## C8H8O4 (P21/c, 120 K)
Measured results
unit cell: b = 27.895 Å

## MoB2 (R-3m, powder)
Measured results
unit cell: a = 3.012 Å, c = 20.94 Å

## UBi2 (P4/nmm, powder)
Measured results
unit cell: a = 4.445 Å, c = 8.908 Å

## DyTaO4 (P2/c)
Measured results
unit cell: 12.36 Å³ per atom

## Yb5Ge4 (Pnma)
Measured results
unit cell: a = 7.342 Å, b = 14.958 Å, c = 7.828 Å, 23.88 Å³ per atom

## C11H6AgNO4 (P-1, 293 K)
Measured results
unit cell: 10.33 Å³ per atom

## CaHCl (P4/nmm)
Measured results
unit cell: a = 3.851 Å, c = 6.861 Å, 16.96 Å³ per atom

## PH15C6SO5 (P21/c, 293 K)
Measured results
unit cell: 9.98 Å³ per atom